The conduction band of TlGaSn2Se6 lies around 1.86 eV above its valence band.

TlPb2Br3I2 possesses a band gap of 2.53 eV.

Consider Tl2Sn2S5, which has a band gap of about 1.17 eV.

It takes approximately 1.2 eV to lift an electron across the band gap of Tl2S.